For Nb2CCl2, the band gap is zero.

C16H22Cl6F2N2Sn ($E_g$ = 4.24 eV) is a wide-gap material.

CeB2Rh2C has a band gap of 0 eV. It is a metal.

CeMo2Si2C has a band gap of 0 eV. It is a metal.

The valence and conduction bands of C8H22N2OBi2I8 are separated by 1.91 eV.

CH4N2O is an insulator. Its band gap is 6.18 eV.

C (diamond) is an insulator with a band gap of 5.47 eV.

C14H8S2 is known to have a band gap of approximately 3.25 eV.

With a band gap of 2.67 eV, Cs3Bi2Br6.75Cl2.25 is a semiconductor.

How wide is the band gap in Cs2TiBr2I4? It's 1.04 eV.